Another example is CuCl, with a band gap of 3.4 eV. CuIn₃Se₅ has a band gap of about 1.21 eV. CuScO₂ is a wide-gap material with a band gap of 3.5 eV. CuAuSe₄ is a semiconductor. Its band gap is 0.52 eV.